LiNb0.25Ta0.75O3
Energy gap: 4.18 eV

Nb2AlC
Energy gap: 0 eV